Values from experiment

GdAl3Pd2 (P6/mmm, by specific heat measurements) was studied experimentally, and its Néel temperature equals 16.8 K. As measured, CoTeMoO6 (P21212, from the magnetic susceptibility, on a single crystal) is found to have a Néel temperature of 25 K.